Pd3P is a metal, with no band gap. Consider Li3PO4, which has a band gap of 8.0 eV. AgBi(PS3)2 is characterized by a band gap of 1.7 eV. ScV0.6P0.4O4 is a wide-gap material whose band gap is around 3.2 eV. Take the band gap of Cd4P2Cl3 to be 2.21 eV. What is the band gap of GaInP2? It is about 1.9 eV.